The gap is 2.1 eV for KGaSnS4, 2.45 eV for TlGaS2, 3.3 eV for GaInO3, 3.5 eV for InGaZnO4, 0.54 eV for In0.82Ga0.18As, 1.63 eV for Ba2GaSe4, 1.98 eV for Ga2GeSnSe6, 2.41 eV for Gd4GaSbS9, 2.23 eV for Sm4GaSbS9 and 1.49 eV for Al0.8Ga0.2Sb.